Table 7. Energy gap of some solids
Material	Eg (eV)
PbGa2S4	2.38
Pb2.8SBr1.8I1.9	2.29
Sr2PbO4	1.75
Pb2Se2O7	3.49